Table 1. Band-gap energy of some solids
Material	Eg (eV)
Cs3Bi2Br4.48Cl4.52	2.78
Cs2SnCl2.68Br3.32	3.55
Cs₃Bi₂Cl₉	3.28
NbS₂Cl₂	1.89